Table 1. Band-gap energy of some solids
Material	Eg (eV)
Zr0.8Ti0.2S3	1.65
Ag2SO3	3.31
BaCoSO	1.3
NiS	0.15
CdIn2Se2S2	1.95
Ba3Sc1.5In0.5O5Cu2S2	2.8